Energy gap
- PrMnO₃: 1.0 eV
- ErV₂BiO₈: 2.63 eV
- cobalt orthogermanate: 3.16 eV
- magnesium wolframate: 4.06 eV
- Pb₂NbO₂(SeO₃)₂Cl: 3.67 eV
- strontium orthostannate (Sr₂SnO₄): 4.6 eV
- Zn₃Pb₃TeV₂O₁₄: 3.68 eV
- AgGaO₂ (β): 2.18 eV
- Na₂Nb₄O₁₁: 3.6 eV
- cadmium orthogermanate (Cd₂GeO₄): 3.15 eV